CeS is a metallic conductor, and has no band gap.

For BaCuSF, E_g = 3.2 eV.

It takes around 2.42 eV to lift an electron across the band gap of CsAgCdS2.

It takes about 1.6 eV to lift an electron across the band gap of Ag5SbS4.

The accepted value for the band gap of Na2SrSnS4 is about 3.12 eV.

K2Cu2ThS4 has a 2.17 eV band gap.